MgO (Fm-3m): Mg fraction at and above which the Ni2+ spins in rock-salt Ni(1-x)Mg(x)O stay paramagnetic in the ground state, with no magnetic order (Ni fraction 0.2 or less) | lab-measured | value 0.8 Mg fraction x in Ni(1-x)Mg(x)O